[experimental] MgCO3 (R-3c, powder): Slope of the infrared carbonate in-plane bending band (ν4) against the Mg fraction in disordered (Mg,Cd)CO3, linear from CdCO3 (723.6 cm-1) to MgCO3; positive means that replacing Mg by Cd lowers the wavenumber: value = 25.8 cm-1 per unit Mg fraction
[experimental] MgCO3 (R-3c, powder): Slope of the infrared carbonate asymmetric stretching band (ν3, a broad powder peak between its TO and LO frequencies) against the Mg fraction in disordered (Mg,Cd)CO3, linear from CdCO3 (1402 cm-1) to MgCO3; positive means that replacing Mg by Cd lowers the wavenumber: value = 39 cm-1 per unit Mg fraction